KFeS2
Bandgap: 0.35 eV

K2Sn2S5
Bandgap: 2.36 eV

K4Ce2Ta10O30
Bandgap: 2.3 eV

K7NbAs4
Bandgap: 1.8 eV

K2Cr3As3
Bandgap: 0 eV

KClO3
Bandgap: 8.0 eV